Ni4Mo is a metallic conductor, and has no band gap. HfMo2 has no band gap: it is a metal. It takes around 1.0 eV to lift an electron across the band gap of MoTe2. BMo2 has a band gap of 0 eV. It is a metal. What is the band gap of Na2Te3Mo3O16? It is around 2.95 eV. MoSe2 has a 1.1 eV band gap.